| Crystal | E_g (eV) |
|---|---|
| SbSI | 1.84 |
| MgAgSb | 0.16 |
| GeSbBiTe₄ | 0.2 |
| Ag₃SbS₃ | 1.8 |